Measured properties

compound, source, unit cell
CaSm2(SF2)2 (I4/mmm), experimental, "a = 3.916 Å, c = 19.253 Å"
"BaEuFeCuO5 (P4mm, powder)", experimental, "a = 3.899 Å, c = 7.703 Å"
CaCl2 (Pnnm), experimental, "a = 6.24 Å, b = 6.43 Å, c = 4.2 Å, 28.09 Å³ per atom"
Cu3V2O8 (P21/c), experimental, "a = 6.249 Å, b = 7.994 Å, c = 6.378 Å"
Cu3SbS4 (I-42m), experimental, "a = 5.391 Å, c = 10.763 Å, 19.55 Å³ per atom"
Ba17Al3O7 (P42/ncm), experimental, "a = 14.808 Å, c = 18.862 Å, 38.30 Å³ per atom"
Na3YB2O6 (P21/c), experimental, 12.17 Å³ per atom
"C32H30O8S2 (P-1, 100 K)", experimental, "a = 5.055 Å, b = 10.551 Å, c = 13.479 Å"
Gd2Co7 (R-3m), experimental, "a = 5.024 Å, c = 36.32 Å, 14.70 Å³ per atom"
"K2YF5 (Pnma, 293 K)", experimental, "a = 10.8 Å, b = 7.271 Å, c = 6.601 Å, 16.20 Å³ per atom"
"H4C6SeN2 (P21/c, 291 K)", experimental, 12.63 Å³ per atom
KNi2Se2 (I4/mmm), experimental, "a = 3.904 Å, c = 13.443 Å, 20.49 Å³ per atom"
"Bi6P4PbO20 (P-1, 293 K)", experimental, 13.91 Å³ per atom
K2Cu2ThS4 (C2/m), experimental, "a = 14.522 Å, b = 4.026 Å, c = 7.566 Å"
Rb2SbBr6 (I41/amd), experimental, "a = 10.706 Å, c = 21.695 Å"
"InH10C4SNO10 (P21/c, 293 K)", experimental, 9.35 Å³ per atom